Band gap
- CuTe₂Cl: 1.2 eV
- Ca₂BN₂Cl: 3.99 eV